CeRhAl₄Si₂
Band gap: 0 eV

LaRhSi
Band gap: 0 eV

Bi₃Rh
Band gap: 0 eV

RhSeCl
Band gap: 1.4 eV